Measured properties

- Ti (P63/mmc): Change of the volumetric thermal expansion coefficient of hcp α-Ti per GPa of pressure at constant temperature, from a fit to volumes measured up to about 8 GPa and 900 K (negative means the expansion falls under compression): value (measured) -8.5 1e-7 1/(K GPa)